Band-gap energy
- Cd0.99Be0.01Te: 1.53 eV
- Be₂₂Mo: 0 eV
- TaBe₁₂: 0 eV
- MoBe₁₂: 0 eV
- Be₂₂Tc: 0 eV
- CsBe₂BO₃F₂: 8.23 eV
- Nb₃Be₂: 0 eV
- BeGeN₂: 4.9 eV
- RuBe₂: 0 eV
- Nb₂Be₁₇: 0 eV